CeCo2Si2 is a metal ($E_g$ = 0 eV). It takes around 3.8 eV to lift an electron across the band gap of CsYSiS4. SrSi6N8 is a wide-gap material. Its band gap is approximately 3.6 eV. How wide is the band gap in RuSi0.5Ge0.5? It's 0.2 eV. V3Si is a metal, with no band gap. LaSi5 is metallic, so its band gap is 0 eV.